Table 1. Band-gap energy of some solids
Material	Eg (eV)
nickel(II) phosphate (Ni3(PO4)2)	4.74
YNiBC	0
CoNi2S4	0
nickelous bromide	3.5